Laboratory data

compound	unit cell (experimental)
CsH2SNO3 (P21/c, 298 K)	14.83 Å³ per atom
U2NiP2H24O24 (P-1)	10.12 Å³ per atom
CuBiPtS3 (P212121)	a = 4.925 Å, b = 7.715 Å, c = 12.838 Å, 20.32 Å³ per atom
Rb2PdC2 (P-3m1)	a = 5.358 Å, c = 5.289 Å, 26.30 Å³ per atom
Tb2MnNiO6 (P21/c, powder, 295 K)	b = 5.536 Å
C5H13O5N3 (P21, 293 K)	8.51 Å³ per atom
Ba2La2MnW2O12 (R-3, powder, 295 K)	a = 5.728 Å, c = 27.387 Å
Si3N4 (Fd-3m, powder, cubic spinel (gamma))	a = 7.738 Å